SrCuO2 has a 1.42 eV band gap.

Sb2PbO6's band gap is 3.54 eV.